What is the band gap of cadmium tetraphosphide? It is around 1.0 eV.

Going from Cd0.9432Zn0.0568Te to CaCd2P2, the band gap rises from 1.55 eV to 1.58 eV.

Cadmium pyrotantalate has a 3.35 eV band gap.

The band gap in K2Au4CdS4 amounts to 2.79 eV.

For Zn0.97Cd0.03Se, Eg = 2.66 eV.